The band gap is 7.5 eV for NaBr and 2.1 eV for Na3VS4.